| Crystal | Band gap (eV) |
|---|---|
| FeOCl | 1.9 |
| BaFe2As2 | 0 |
| UFe4P12 | 0.05 |
| Fe2B2O5 | 3.6 |
| AlFe | 0 |
| Fe2GeS4 | 1.36 |